BaPS₃
Band-gap energy: 4.3 eV

BaTi(PO₄)₂
Band-gap energy: 3.8 eV

ScV0.3P0.7O4
Band-gap energy: 3.94 eV

Eu₃In₂P₄
Band-gap energy: 0.5 eV